[experimental] GdB4 (P4/mbm, in the basal plane): Curie-Weiss temperature = -68 K
[experimental] LaMnO3 (Pnma): Curie-Weiss temperature = 52 K
[experimental] EuTe (Fm-3m, give or take 2, from a Curie-Weiss fit, on an insulating single crystal): Curie-Weiss temperature = -1 K
[experimental] Ba2MnWO6 (Fm-3m, from the magnetic susceptibility, on a powder): Curie-Weiss temperature = -63 K